PtTe is metallic, so its gap is 0 eV.

What is the gap of CdGa4Sb4Te? It is approximately 0.8 eV.